$E_g$(Na3InP2) = 1.37 eV.

NaMo6S8 has no band gap: it is a metal.

$E_g$(Na3CuSnSe4) = 2.07 eV.

Consider NaAsS2, which has a band gap of 2.23 eV.

Another example is NaSn0.5Mn0.5S2, with a band gap of 0.7 eV.

Cesium sodium iron chloride possesses a band gap of approximately 2.07 eV.

NaInS0.5Se1.5 is characterized by a band gap of 2.48 eV.

Another example is sodium manganese orthophosphate (NaMnPO4), with a band gap of 5.18 eV.

Na3Si17 is a metal, with no band gap.

For NaCu2O2, $E_g$ = 2.25 eV.